Ge0.825Sn0.175 is a narrow-gap material whose gap is about 0.38 eV. Pb0.93Sn0.07Te's gap is approximately 0.16 eV.